Take the bandgap of Ba₂Sb₂O₂S₃ to be 2.78 eV.

The bandgap of PrSF is 2.6 eV.

Tl₂In₂SeS₃ is a semiconductor. Its bandgap is about 2.19 eV.

Na0.3K0.7Ag2PS4 has a 2.89 eV bandgap.